GdMo6S8 is a metal (E_g = 0 eV).

Gd2Sn2O7 (E_g = 4.9 eV) is a wide-gap material.

The band gap of Ga2Te3 (1.1 eV) is narrower than that of (Al0.17Ga0.83)2O3 (4.98 eV).